{"formula": "Fe3Sn (P63/mmc, 2 K): Saturation moment per Fe atom in the ferromagnetic state (Fe spins parallel), at 2 K with the field in the easy ab plane; about 2% lower with the field along c", "source": "experimental", "value [muB per Fe]": 2.27}
{"formula": "SrTiO3 (Pm-3m, film): Net room-temperature saturation moment per Fe atom (not the local moment) in oxygen-deficient SrTiO3 with 35% of Ti replaced by Fe, about 0.19 oxygen vacancies per formula unit; polycrystalline film grown at the lowest pressure", "source": "experimental", "value [muB per Fe]": 0.81}
{"formula": "FeBr2 (P-3m1, film, 2 layers, 2 K): Effective spin moment per Fe along c in a 6 T field at 2 K, averaged over a two-layer FeBr2 film on Au(111). It is an in-field value, not the full ordered moment, and rises with thickness from 1.13 muB for one layer and 1.814 muB at 1.5 layers (error 10%)", "source": "experimental", "value [muB per Fe]": 2.15}
{"formula": "TiO2 (P42/mnm, film): Net ferromagnetic moment per Fe atom in rutile thin films with 6% of Ti replaced by Fe", "source": "experimental", "value [muB per Fe]": 1.3}